RbBr (Fm-3m, 4.2 K) by measurement -> static permittivity 4.51
P (Cmce, along c) by measurement -> static permittivity 16.5
Ba2ZnSi2O7 (C2/c, polycrystal) by measurement -> static permittivity 8.09
Al0.93In0.07N (P63mc, along c) by measurement -> static permittivity 10.8
Ba2CoGe2O7 (P-421m, along c) by measurement -> static permittivity 8
Al0.68Sc0.32N (P63mc, along c) by measurement -> static permittivity 16.8
MgTi2O5 (Cmcm, powder) by measurement -> static permittivity 17.4
Mg(GaO2)2 (Fd-3m) by measurement -> static permittivity 9.4
CuGaS2 (I-42d) by measurement -> static permittivity 9.53
PbI2 (P-3m1, in the basal plane) by measurement -> static permittivity 26.4
AgBi(MoO4)2 (I41/a) by measurement -> static permittivity 30
Sc0.3Al0.7N (P63mc, wurtzite, along c) by measurement -> static permittivity 17.1
Mg3V2O8 (Cmce, polycrystal) by measurement -> static permittivity 9.59
BaMoO4 (I41/a, polycrystal) by measurement -> static permittivity 8.6
Al2SiO5 (Pnnm, powder) by measurement -> static permittivity 8.28
YTiO3 (Pnma, orthorhombic GdFeO3-type perovskite, along c, 25 K) by measurement -> static permittivity 13.7
Li3TaB0.076O4.115 (C2/c) by measurement -> static permittivity 14.1
Sr2MgSi2O7 (P-421m, polycrystal) by measurement -> static permittivity 8.3
KZnF3 (Pm-3m) by measurement -> static permittivity 8.6
TiCdO3 (R-3, powder, along c) by measurement -> static permittivity 20
SrTiO3 (Pm-3m, cubic perovskite) by measurement -> static permittivity 345
Sr5Ta3.25Nb0.75O15 (P-3m1) by measurement -> static permittivity 34.3
KI (Fm-3m, 4.2 K) by measurement -> static permittivity 4.68
Cu2O (Pn-3m, roughly) by measurement -> static permittivity 7.5
KNaNb2O6 (Amm2, 90% dense, 295 K) by measurement -> static permittivity 250
Sr5Ta2Nb2O15 (P-3m1) by measurement -> static permittivity 31.5
Ba5TaNb3O15 (P-3m1) by measurement -> static permittivity 37.2
Ba2Sr3Ta4O15 (P-3m1) by measurement -> static permittivity 35.2
HfZrTiSnO8 (Pbcn) by measurement -> static permittivity 25.6
BiFeO3 (R3c, rhombohedrally distorted perovskite, in the basal plane, 300 K) by measurement -> static permittivity 54
Ba4SrNb4O15 (P-3m1) by measurement -> static permittivity 48.4
Nd2TiZnO6 (P21/c, polycrystal) by measurement -> static permittivity 36.23